CoTiO3 possesses a band gap of approximately 2.25 eV. For CoAs, the band gap is zero. UCo2Ge2 has no band gap: it is a metal. CoLa3 is a metal (E_g = 0 eV). TiCo is a metal, with no band gap. TbCo9Si4 is a metallic conductor, and has no band gap. Co2MnGe is metallic, so its band gap is 0 eV. What is the band gap of YCoC? It has none, as it is a metal. CeCoIn5 is a metallic conductor, and has no band gap. UCo2 is a metallic conductor, and has no band gap.